Gap
- V₆O₁₃: 0.12 eV
- Sr₂V₂O₇: 2.97 eV
- Ti0.9688V0.0312O2: 3.22 eV
- KV₃O₈: 1.91 eV